With a band gap of about 2.59 eV, GeI₂ is a semiconductor.

Eg(TaIrGe) = 1.64 eV.

For Cu2GeS1.2Se1.8, the band gap is around 1.26 eV.

Li₂MgGeO₄ is characterized by a band gap of about 5.47 eV.

What is the band gap of Sr₂GeGa₂S₆O? It is approximately 3.15 eV.

What is the band gap of Cu₂GeS₃? It is about 1.59 eV.

Ta₅Ge₃ is a metallic conductor, and has no band gap.

What is the band gap of Mn₃Ge? It has none, as it is a metal.

HfGeTe₄ is known to have a band gap of approximately 0.6 eV.

The band gap of TlInGe₂Se₆ is approximately 2.38 eV.